VMoO₅
Energy gap: 1.6 eV

Bi₁₂O₁₅Cl₆
Energy gap: 2.54 eV

Fe₂TiO₄
Energy gap: 2.12 eV

PbO₂
Energy gap: 1.7 eV